Values from experiment

composition	unit cell (measured)
Cs2C2O4 (P21/c)	a = 6.622 Å, b = 11.004 Å, c = 8.613 Å
Zr2Ni7 (C2/m)	b = 8.235 Å
PuB (Fm-3m)	a = 4.905 Å, 14.75 Å³ per atom
C10H9N3O2 (P21, 298 K)	9.95 Å³ per atom
Ti0.798Zr0.268Al0.934 (P4/mmm)	c = 4.109 Å
VP3H2O10 (P21/c)	11.56 Å³ per atom
CaHgH16Br4O8 (Cmce)	a = 12.201 Å, b = 13.292 Å, c = 13.695 Å, 9.25 Å³ per atom
EuAl9Co2 (P6/mmm, 293 K)	a = 7.865 Å, c = 3.898 Å, 17.40 Å³ per atom